Measured properties

## LaFeAsO (P4/nmm, in the slightly orthorhombic low-temperature phase, for La)
Measured results
hyperfine field: 0.25 T

## EuGa4 (I4/mmm, at 4.2 K, by zero-field NMR, on a powder, for Eu)
Measured results
hyperfine field: 27.08 T

## Sr2F2Fe2OS2 (I4/mmm, at a low temperature, by Mössbauer spectroscopy, for Fe)
Measured results
hyperfine field: 20.65 T

## ZnCr2Se4 (Fd-3m, at a low temperature, by zero-field nuclear magnetic resonance, on a polycrystal, for Cr)
Measured results
hyperfine field: 18.3 T